lithium nickel phosphate
Band gap: 5.1 eV

Y2InSbO7
Band gap: 2.62 eV